Sn2S3 is a semiconductor with an energy gap of 1.1 eV. NbSn2 is a metallic conductor, and has no energy gap. CsSnBr2Cl (E_g = 2.1 eV) is a semiconductor. Sn0.97Ni0.03O2 has an energy gap of 3.76 eV. What is the energy gap of Pb0.85Sn0.15Te? It is 0.11 eV. Ag8SnSe6 exhibits an energy gap of 0.82 eV. For BaZr0.8Sn0.2O3, E_g = 4.5 eV. YbZnSn is a metallic conductor, and has no energy gap. Consider SnS1.6Se0.4, which has an energy gap of around 1.9 eV. The energy gap in CsSnI2Br amounts to 1.4 eV.